UAl3Ni2 is metallic, so its band gap is 0 eV. The valence and conduction bands of aluminum selenide (Al2Se3) are separated by 3.1 eV. AlMo3 is a metal (E_g = 0 eV). Ti4AlN3 is a metal, with no band gap.